ZnAu (Pm-3m, 0 K) was studied experimentally, and its elastic constant C44 equals 67 GPa.

HfC (Fm-3m) was studied experimentally, and its elastic constant C44 equals 180 GPa.

Fe0.667Ni0.333 (Fm-3m) was studied experimentally, and its elastic constant C44 equals 106 GPa.

As measured, BN (P63/mmc, hexagonal layered) is found to have an elastic constant C44 of 7.7 GPa.